Band gap
- UGa5Ni: 0 eV
- UPt4Au: 0 eV
- URu4B4: 0 eV
- UTeO: 0 eV